The band gap is 5.1 eV in YTaO4, against 2.5 eV in KTaN2. Li2SrTa2O7 is a wide-gap material whose band gap is around 3.9 eV. TbTaO4 possesses a band gap of 4.0 eV. NiTa2 is metallic, so its band gap is 0 eV. What is the band gap of TaS3? It is around 0.14 eV.